| Crystal | $E_g$ (eV) |
|---|---|
| Bi4Ge3O12 | 4.1 |
| Zn3Ta2O8 | 4.5 |
| AgNbO3 | 2.8 |
| Sr3SiO | 0.84 |
| CsCa2Nb3O10 | 3.65 |
| SrTaO2N | 2.1 |